What is the forbidden gap of NaSnAsS4? It is around 2.17 eV.

Na8Sn2(Ge2S6)2's forbidden gap is about 2.06 eV.

NaH3(SeO3)2 is characterized by a forbidden gap of 4.95 eV.

How wide is the forbidden gap in Na2Ta4O11? It's 4.3 eV.